Laboratory data

## UIrSi3 (I4mm, by magnetisation and heat capacity, on a single crystal, at low temperature)
Experimental results
magnetic order: antiferromagnetic

## FeTiO3 (R-3, powder, ilmenite)
Experimental results
magnetic order: antiferromagnetic

## NaNiO2 (C2/m, monoclinic layered, ferro-orbitally ordered)
Experimental results
magnetic order: antiferromagnetic

## BaFe2As2 (Fmmm, powder, orthorhombic antiferromagnetic, 5 K)
Experimental results
magnetic order: antiferromagnetic

## CeAlPd (P-62m, incommensurate, with k = (1/2, 0, 0.35), at low temperature)
Experimental results
magnetic order: antiferromagnetic

## Sm2CuO4 (I4/mmm, with non-collinear Cu moments, by elastic neutron scattering, for Cu)
Experimental results
magnetic order: antiferromagnetic

## Sc3In (P63/mmc)
Experimental results
magnetic order: ferromagnetic

## Mn(SbO2)2 (P42/mbc, in an A-type pattern, at 5 K, by neutron diffraction, on a powder)
Experimental results
magnetic order: antiferromagnetic